Laboratory data

| composition | value [K/GPa], measured |
|---|---|
| TiCo2Sn (Fm-3m): Pressure derivative of the ferromagnetic Curie temperature of Co2TiSn, dTC/dp, under applied pressure (not uniaxial stress) up to 1.27 GPa; negative means that compression lowers TC from its ambient-pressure value of 376.76 K | -3.15 |
| Sr2RuO4 (I4/mmm): Slope of the superconducting transition temperature with hydrostatic pressure, dTc/dp, from a linear fit over 0 to 0.95 GPa (negative: Tc falls on compression, from 1.26 K at zero pressure) | -0.24 |
| CeRhIn5 (P4/mmm, in the basal plane): Initial slope dTN/dp of the antiferromagnetic Néel temperature (3.8 K) of CeRhIn5 for uniaxial pressure along one direction in the (001) plane, uncertainty 0.1 K/GPa. Positive pressure is compressive, so in-plane compression lowers TN; equal biaxial pressure would give twice this slope. From thermal expansion and specific heat anomalies by the Ehrenfest relation, with no stress applied | -0.7 |
| HfV2O7 (Pa-3, powder): Approximate rise, per GPa of hydrostatic compression, of the order-disorder transition temperatures between the low-temperature superstructure and the high-temperature negative-thermal-expansion phase (positive means pressure raises them) | 700 |
| Mg (P63/mmc): Approximate mean slope dTm/dP of magnesium's melting temperature from ambient pressure up to 40 GPa (positive: pressure raises the melting point; the solid that melts is hcp up to an estimated 25 GPa and bcc beyond) | 45 |
| NaAsF6 (Fm-3m): shift of the cubic-to-rhombohedral transition temperature with pressure | 310 |
| EuMgAu (Pnma, polycrystal): change of the Curie temperature with hydrostatic pressure | 0.8 |
| ZnAu (Pm-3m): Slope with applied pressure (pressure-cell compression, not biaxial strain) of the martensitic transition temperature of AuZn, from cubic B2 to the rhombohedral phase (64 K at zero pressure), in the linear low-pressure regime; negative means that compression lowers the transition temperature | -11.7 |
| MgO (Fm-3m): Initial slope of the melting temperature with pressure, dTm/dP at zero pressure (positive: melting point rises under compression), from a Simon-equation fit to melting points measured up to about 50 GPa with the ambient melting point fixed at 3098 K | 103 |
| Pt (Fm-3m): Slope dTm/dP of platinum's melting temperature with pressure between 50 and 100 GPa, approximate (positive: pressure raises the melting point) | 20 |
| MnGe (P213, powder): Slope dTN/dP of the helimagnetic ordering (Neel) temperature, about 170 K at ambient pressure, with hydrostatic pressure; negative means TN falls under compression | -14 |
| Al (Fm-3m): Initial slope dTm/dP of the melting temperature of aluminium with pressure (positive: the melting point rises), the higher of two earlier low-pressure measurements | 65 |
| NbSe2 (P63/mmc): Slope dTc/dP of the superconducting transition temperature of 2H-NbSe2 under quasi-hydrostatic pressure between 5 GPa and the Tc maximum at 10.5 GPa; positive means Tc rises with pressure | 0.05 |
| NbB2 (P6/mmm, powder): Slope of the superconducting transition temperature of Nb-deficient niobium diboride (B/Nb = 2.26, Tc about 9.2 K) with quasi-hydrostatic pressure, dTc/dP, from the resistive midpoint, up to 5.9 GPa; negative means Tc falls on compression | -0.104 |
| MgB2 (P6/mmm, powder): Slope dTc/dP of the superconducting transition temperature under hydrostatic helium pressure up to 0.42 GPa (negative means Tc falls, from 37.5 K at ambient pressure) | -1.13 |
| W (Im-3m): Slope dTm/dP of tungsten's melting temperature with pressure, from a submicrosecond wire-explosion experiment; approximate, positive means the melting point rises under pressure | 75 |
| FePt (P4/mmm): Pressure slope dTc/dP of the ferromagnetic Curie temperature of ordered FePt, almost linear up to 12 GPa (negative: Tc falls under compression) | -5.98 |
| SiC (F-43m): change of the melting point per unit of pressure, dT/dP (negative: pressure lowers it), mean slope between 5 and 8 GPa, where it melts congruently | -44 |